Nb₃In is a metallic conductor, and has no energy gap. For Ti₂Nb, the energy gap is zero. OsNb₃ is a metal (E_g = 0 eV). Take the energy gap of ScNb(PbO₃)₂ to be approximately 3.2 eV. Ferric niobate (FeNbO₄) has an energy gap of about 2.05 eV. Niobium disulfide (NbS₂) is a metallic conductor, and has no energy gap.